HCNO (C2/c) was studied experimentally, and its unit cell equals 9.82 Å³ per atom.
As measured, BeF2 (I-43m) is found to have a unit cell of a = 8.53 Å, 17.24 Å³ per atom.
CoH18C2S2N2O12 (P-1, 293 K) was studied experimentally, and its unit cell equals 8.62 Å³ per atom.
K3SbTe3 (P213) was studied experimentally, and its unit cell equals a = 10.393 Å, 40.09 Å³ per atom.
As measured, C11H9NOS2 (P21/c, 298 K) is found to have a unit cell of 11.51 Å³ per atom.
As measured, Pa (I4/mmm) is found to have a unit cell of a = 3.925 Å, c = 3.238 Å, 24.94 Å³ per atom.
RbOs2O6 (Fd-3m, 300 K) was studied experimentally, and its unit cell equals a = 10.114 Å, 14.37 Å³ per atom.
As measured, NaTiF4 (Pbcn) is found to have a unit cell of a = 4.976 Å, b = 5.755 Å, c = 11.07 Å, 13.21 Å³ per atom.